Experimental results

[lab-measured] AlNi (Pm-3m, polycrystal): Highest Be content at which NiAl stayed a single-phase B2 solid solution by X-ray diffraction, with Be added in place of Al (not Ni) as Ni50Al(50-x)Be(x), after annealing at 1200 degC. This is a lower bound on the solubility; the next alloy, with 10 at.% Be, held a little NiBe: value = 7.5 at.% Be